Laboratory data

## Cu (Fm-3m): Volume size factor of Fe dissolved in fcc Cu, (1/V)(dV/dx) = (3/a)(da/dx) in the dilute limit, x being the atomic fraction of Fe; positive means the lattice expands (by 0.0457% in volume per at.% Fe)
Experimental results
value: 0.0457 relative volume change per unit atomic fraction of Fe